Measured properties

[experimental] Fe (Im-3m): Dilute-limit heat of solution of Al in bcc iron, from the initial slope of the calorimetric heat of formation of Fe-Al alloys (negative means dissolving is exothermic; uncertainty 0.087): value = -0.616 eV per Al atom